What is the band gap of BaIn2O4? It is approximately 2.8 eV.

BaSe is characterized by a band gap of approximately 3.7 eV.

Ba2V2O7's band gap is approximately 3.09 eV.

What is the band gap of BaSi2? It is 1.3 eV.

BaHf0.176Zr0.824S3 is a semiconductor. Its band gap is 1.88 eV.

With a band gap of around 2.38 eV, Ba2SnS5 is a semiconductor.